For Cu₂ZnGeSe₄, the bandgap is around 1.63 eV.

The bandgap of PbS0.5Se0.5 (0.33 eV) is narrower than that of Cu₂OSeO₃ (2.5 eV).

Take the bandgap of SnS0.1Se0.9 to be 0.86 eV.